Rubidium hydride has a band gap of around 4.91 eV.

The valence and conduction bands of Zn2BHO4 are separated by about 5.33 eV.

Na2HC3N3O3 is an insulator. Its band gap is approximately 5.06 eV.

Lanthanum dihydride is a metal (Eg = 0 eV).

CH4N2O has a 6.18 eV band gap.

C18H10Cl2O2S2 is a semiconductor with a band gap of 2.08 eV.

Take the band gap of Ca5Sb2(NH)2 to be approximately 1.88 eV.

The band gap in Ba1.764H2.529I amounts to about 3.1 eV.

C4H4N6O5 is known to have a band gap of around 2.45 eV.

It takes 3.9 eV to lift an electron across the band gap of C14H10.